| Crystal | Energy gap (eV) |
|---|---|
| LaRhSb | 0 |
| AgSb0.3Bi2.7S5 | 0.6 |
| SrRu4Sb12 | 0 |
| Na3Sb | 1.1 |
| ScPdSb | 0.23 |
| Ga0.75In0.25Sb | 0.5 |
| Pb5Sb8S17 | 1.5 |
| LaSb | 0 |
| Na(FeSb3)4 | 0 |
| CdGa4Sb4Te | 0.8 |